Band gap
- palladium monosulfide: 1.6 eV
- palladium diselenide (PdSe₂): 0.4 eV
- Ge₂Pd₂Yb: 0 eV
- BiPdSe: 0 eV
- Pd₃Te: 0 eV
- PdTh₂: 0 eV
- LaPdBi: 0.05 eV
- Pd₂Se: 0 eV
- EuPd₂Sb₂: 0 eV
- YbPd₂Si₂: 0 eV